How wide is the band gap in In0.4Ga1.6HgSe4? It's 1.99 eV. Ga2.25As0.75Se2.25 has a 1.7 eV band gap. Fe1.4Ga0.6O3 has a band gap of 2.46 eV. Vanadium-gallium has a band gap of 0 eV. It is a metal. How wide is the band gap in Ho3GaS6? It's approximately 3.03 eV. Tl2InGaTe4's band gap is 0.88 eV.